What is the gap of GaTe0.6Se0.4? It is 1.78 eV. The accepted value for the gap of Ga₂Te₃ is approximately 1.1 eV. Bi₂TeSe₂ is a narrow-gap material whose gap is 0.25 eV. What is the gap of Cu0.55Ag0.4InTe2? It is about 0.89 eV.